The energy gap is 2.44 eV in Cu3NbS3.4Se0.6, against 2.15 eV in Na₈Eu₂(Ge₂S₆)₂.

For LiInS₂, the energy gap is around 3.57 eV.

How wide is the energy gap in Cu₂WS₄? It's 2.1 eV.

B₂S₃ ($E_g$ = 3.7 eV) is a wide-gap material.

Ba3Sc1.5In0.5O5Cu2S2 is a semiconductor with an energy gap of about 2.8 eV.

GaS0.37Se0.63 has a 2.24 eV energy gap.

Ba₃Zr₂S₇ exhibits an energy gap of 1.28 eV.

Sr₂SnS₅ is known to have an energy gap of 2.38 eV.

CaS has an energy gap of 4.4 eV.